Bandgap
- Ga2.5As1.5Se1.5: 1.6 eV
- Co2FeGa: 0 eV
- GaP0.5As0.5: 2.03 eV
- Li0.6Ag0.4GaS2: 3.4 eV
- Ga0.2In0.8Sb: 0.23 eV
- RuGa2: 0.42 eV
- CdGaInS4: 2.58 eV
- strontium gallate (SrGa2O4): 4.7 eV
- In0.8Ga1.2HgSe4: 1.89 eV
- UGa5Ni: 0 eV